Copper indium diselenide (CuInSe2) is characterized by a band gap of 1.02 eV. What is the band gap of Yb3In3Ge2Au? It has none, as it is a metal. $E_g$(HgGaInS4) = 2.41 eV. Ce3PtIn11 has a band gap of 0 eV. It is a metal. Another example is CuIn5S8, with a band gap of about 1.3 eV. It takes around 3.98 eV to lift an electron across the band gap of Ga1.4In0.6O3.